formula, source, bulk modulus [GPa]
"CuReO4 (I41cd, 295 K)", experimental, 26